Values from experiment

| composition | hole mobility [cm²/(V s)], lab-measured |
|---|---|
| InP (F-43m, 300 K) | 200 |